It takes about 1.4 eV to lift an electron across the band gap of CdSe0.4Te0.6.

ZnCd3O4 is a semiconductor. Its band gap is 2.8 eV.

Consider Zn0.83Cd0.17Se, which has a band gap of about 2.49 eV.

CdAg is metallic, so its band gap is 0 eV.

For cadmium fluoride, the band gap is around 8.0 eV.

The accepted value for the band gap of CsCdDySe3 is 2.57 eV.

Cu2CdGeS1.6Se2.4 is a semiconductor with a band gap of 1.61 eV.

The band gap of Li2CdGeSe4 is 2.5 eV.

The band gap is 2.79 eV in K2Au4CdS4, against 1.6 eV in cadmium thiochromite (CdCr2S4).